Take the band gap of BaBiBS₄ to be about 2.34 eV. The accepted value for the band gap of BaTeO₃ (P21/m) is approximately 3.7 eV. Ba₂Sb₂O₂S₃ is a semiconductor with a band gap of 2.78 eV. For B₆Si, the band gap is around 0.5 eV.